Reported measurements

Li2H2SO5 (P21, 90 K) by measurement -> unit cell a = 5.448 Å, b = 4.834 Å, c = 8.141 Å
LiGe2N3 (Cmc21, powder) by measurement -> unit cell a = 9.552 Å, b = 5.523 Å, c = 5.039 Å